Mg(ScSe2)2 is a semiconductor. Its band gap is 2.3 eV.

BaTiSe3 exhibits a band gap of approximately 0.2 eV.